For NaMo₆S₈, the band gap is zero.

For Na₂Te₃Mo₃O₁₆, the band gap is approximately 2.95 eV.

Li0.95Zn0.05Ge1.95Ga0.05N3 is known to have a band gap of around 3.81 eV.

Zn0.9Ge0.9Ga0.2N2 is a wide-gap material. Its band gap is approximately 3.05 eV.

What is the band gap of CaTaO₂N? It is 2.4 eV.

Going from Ca₅Sb₂(NH)₂ to CH₄N₂O, the band gap rises from 1.88 eV to 6.18 eV.

What is the band gap of BaSi₂O₂N₂? It is 6.6 eV.

Consider Zn₂PN₃, which has a band gap of 3.7 eV.

Li₃N is characterized by a band gap of 2.2 eV.